Consider Sr2Mg(BO3)2, which has a gap of around 7.21 eV. MgZn2 has a gap of 0 eV. It is a metal. CeMg2 has a gap of 0 eV. It is a metal. Take the gap of MgDy2S4 to be 2.38 eV.